Measurements on BaBiTe3 (P212121, ceramic, orthorhombic BaBiSe3 type, diffuse reflectance) yield a band gap of 0.26 eV. By experiment, one obtains for NiI2 (R-3m, film, 1 layer, scanning tunnelling spectroscopy, 2 K) a band gap of 2.03 eV. By experiment, one obtains for GaTe (C2/m, optical absorption and photoluminescence) a band gap of 1.67 eV. By experiment, one obtains for BiSI (Pnma, nanostructure, orthorhombic, diffuse reflectance) a band gap of 1.53 eV. Measurements on Nb2O5 (P2/m, nanostructure, monoclinic H-Nb2O5, optical extinction spectroscopy) yield a band gap of 3.07 eV. By experiment, one obtains for Ga2O3 (C2/m, monoclinic beta, UV-visible transmission) a band gap of 4.65 eV. Measurements on Ba0.35Sr0.65Si2 (Pnma, diffuse reflectance) yield a band gap of 1.15 eV. Measurements on SnSSe (P-3m1, diffuse reflectance) yield a band gap of 1.59 eV. By experiment, one obtains for Pb9Sb22S42 (P63, powder, diffuse reflectance absorption edge) a band gap of 1.48 eV. By experiment, one obtains for MgSnN2 (Fm-3m) a band gap of 2.3 eV. By experiment, one obtains for AlP (F-43m) a band gap of 2.5 eV. Measurements on Sr2CeIrO6 (P21/c, activation fit to high-temperature resistivity) yield a band gap of 0.3 eV. Measurements on CuGaS1Se1 (I-42d, film, UV-vis-NIR spectroscopy) yield a band gap of 2.11 eV. By experiment, one obtains for AgAlO2 (R-3m, 3-layer polytype, powder, diffuse reflectance) a band gap of 3.2 eV. By experiment, one obtains for Li2In2GeSe6 (Cc, powder) a band gap of 2.3 eV. Measurements on SrCu2O2 (I41/amd, polycrystal, spectroscopic ellipsometry) yield a band gap of 3.34 eV. By experiment, one obtains for CsZr0.5W1.5O6 (Fd-3m, diffuse reflectance) a band gap of 3.5 eV. By experiment, one obtains for BaTi2O5 (C2, film, optical transmittance) a band gap of 3.56 eV. Measurements on CuIr2S4 (P-1, triclinic charge-ordered low-temperature phase, infrared reflectance) yield a band gap of 0.15 eV. Measurements on Gd2FeSbO7 (Fd-3m, powder, cubic pyrochlore, UV-visible absorption) yield a band gap of 2.15 eV. By experiment, one obtains for Lu2S3 (R-3c) a band gap of 3.2 eV. By experiment, one obtains for CaMg2N2 (P-3m1, powder, trigonal P-3m1, diffuse reflectance, 300 K) a band gap of 3.2 eV. By experiment, one obtains for Bi2Te2Se (R-3m, kawazulite, rhombohedral tetradymite-type, infrared transmission, 295 K) a band gap of 0.28 eV. Measurements on CdSe (F-43m, film, photocurrent, 30 K) yield a band gap of 1.75 eV.